Ca6Cu2Sn7 (C2/m, 293 K) by measurement -> unit cell 26.8 Å³ per atom
C10H6Cl2CuI4N2 (P-1, 293 K) by measurement -> unit cell a = 6.68 Å, b = 8.51 Å, c = 8.87 Å
ThSn2 (Cmcm) by measurement -> unit cell a = 4.46 Å, b = 17.06 Å, c = 4.38 Å, 27.8 Å³ per atom
BH8C2N (P-1, 103 K) by measurement -> unit cell 8.2 Å³ per atom
Zn2SiH2O5 (Imm2, 70 K) by measurement -> unit cell a = 8.37 Å, b = 10.71 Å, c = 5.11 Å, 11.5 Å³ per atom
BaAgSb (P63/mmc) by measurement -> unit cell a = 4.84 Å, c = 9.18 Å, 31.0 Å³ per atom
C2H6O4S (Fdd2, 220 K) by measurement -> unit cell a = 12.06 Å, b = 15.92 Å, c = 5.8 Å, 10.7 Å³ per atom
ZnFe2O4 (Fd-3m, nanostructure) by measurement -> unit cell a = 8.43 Å
Sm1.98Eu0.02O3 (Ia-3) by measurement -> unit cell a = 10.93 Å
C6H4FeN3O4S (P-1, 200 K) by measurement -> unit cell 12.5 Å³ per atom
SrVPO6 (P21/c) by measurement -> unit cell 12.6 Å³ per atom
CeAgSb2 (P4/nmm, tetragonal ZrCuSi2 type) by measurement -> unit cell a = 4.36 Å, c = 10.7 Å
CsAu3Se2 (P-3m1) by measurement -> unit cell a = 6.28 Å, c = 5.21 Å, 29.6 Å³ per atom
KMnF4 (P21/c, 293 K) by measurement -> unit cell 14.1 Å³ per atom
BaYb2CoO5 (Pnma) by measurement -> unit cell a = 12.14 Å, b = 5.66 Å, c = 7 Å, 13.4 Å³ per atom
CsIO2F2 (Pca21) by measurement -> unit cell b = 6.38 Å